Pb0.94Ge0.06Se's band gap is about 0.28 eV. The band gap of K2EuSiSe5 is about 2.0 eV. Ag3AuSe2's band gap is 0.9 eV. Consider Na2GeSe3, which has a band gap of 2.6 eV. With a band gap of 1.95 eV, BaGa2SnSe6 is a semiconductor. Take the band gap of LiH3(SeO3)2 to be approximately 4.9 eV. Gd1.05Sc0.95Se3 is a semiconductor whose band gap is 1.2 eV. It takes about 2.25 eV to lift an electron across the band gap of CuAlGeSe4. Ba2BiInSe5's band gap is around 1.4 eV. Beryllium selenide (BeSe)'s band gap is 4.2 eV.